Table 9. Forbidden gap of some solids
Material	$E_g$ (eV)
CrTa3S6	0
CrSbSe3	0.7
Cr2O3	3.4
Cr2GeC	0